Reported measurements

When Ca0.6Sr0.4TiGeO5 (P21/c, 298 K) is measured, the unit cell is a = 6.699 Å.
Researchers measured MnVAs (P4/nmm) and found that its unit cell is a = 3.722 Å, c = 6.483 Å, 14.97 Å³ per atom.
When TaSb2 (C2/m, powder, monoclinic) is measured, the unit cell is a = 10.225 Å, b = 3.646 Å, c = 8.295 Å.
Researchers measured Eu3GaO6 (Cmc21) and found that its unit cell is a = 9.028 Å, b = 11.342 Å, c = 5.495 Å, 14.07 Å³ per atom.